Another example is SnSe2, with a band gap of 1.0 eV. The valence and conduction bands of K2Ag2GeSe4 are separated by 2.0 eV. The accepted value for the band gap of Na2In2GeSe6 is 2.47 eV. The conduction band of EuErCuSe3 lies 1.79 eV above its valence band. Another example is GeSe, with a band gap of approximately 1.16 eV. CsH3(SeO3)2's band gap is 4.77 eV. The accepted value for the band gap of Sn4Se3S is about 0.94 eV. It takes 1.98 eV to lift an electron across the band gap of BaHgSnSe4. Ta2Se is a metal, with no band gap. How wide is the band gap in Sb2Se3? It's around 1.2 eV.